For TlSe, the band gap is approximately 0.74 eV.

Bi2TeSe2 possesses a band gap of about 0.25 eV.